CsCdBr₃ exhibits a forbidden gap of around 4.1 eV.

Cs₂ZnSn₃Se₈ is a semiconductor whose forbidden gap is approximately 2.12 eV.

How wide is the forbidden gap in Cs₂Hg₆S₇? It's 1.63 eV.

CsOs₂O₆ is a metal, with no forbidden gap.

The forbidden gap in CsInSnS₄ amounts to 2.92 eV.

The valence and conduction bands of CsSn₂Br₅ are separated by around 3.3 eV.